Table 7. Band gap of some solids
Material	Eg (eV)
TmNiSb	0.26
Dy₄GaSbS₉	2.58
Ba₄In₈Sb₁₆	0.1
Tb₄GaSbS₉	2.44